Bandgap
- K₂SbF₂Cl₃: 4.01 eV
- Cs2SnBr4.25Cl1.75: 3.33 eV